Some typical values of the band gap are 1.49 eV for GeS0.79Se0.21, 2.41 eV for CuGa0.95In0.05S2, 1.53 eV for SnS0.83Se1.17, 3.27 eV for Na₂BaSnS₄, 4.1 eV for K₂BaP₂S₆, 1.87 eV for BaHf0.057Zr0.943S3, 0.1 eV for FeS, 0 eV for NiCo₂S₄, 2.31 eV for AsI₃(S₈)₃ and 0.64 eV for In₆S₇.